- ScN (Fm-3m, film, 300 K): Factor by which the total thermal conductivity (lattice plus electrons) at 300 K falls when 13% of the Sc in an epitaxial ScN film is replaced by Nb: undoped film divided by Sc0.87Nb0.13N film (about 11 down to 2.2 W/(m K)): value (experimental) 5 times lower
- GaCuTe2 (I-42d): Factor by which the lattice thermal conductivity of CuGaTe2 falls (unsubstituted value divided by the alloy's) when more than 30% of the Cu atoms are replaced by Ag; a rounded figure, with the temperature not stated: value (experimental) 4 times lower